Take the band gap of Ga2Sn2S5 to be around 2.14 eV. $E_g$(Sm2Mn3Sb4S12) = 1.5 eV. For PdS2, the band gap is 0.7 eV. $E_g$(ZnS2) = 2.7 eV. Sn3Se5S is a semiconductor whose band gap is 1.41 eV. EuErCuS3 has a band gap of approximately 1.93 eV.